The bandgap of HfS1.66Se0.34 is 1.73 eV.

The bandgap of Cs₂SnAs₂Se₉ is around 1.45 eV.

Take the bandgap of C₄H₁₉Cs₁₉Hg₇N₄Se₁₉ to be 2.1 eV.

Consider BaCuSeF, which has a bandgap of 3.0 eV.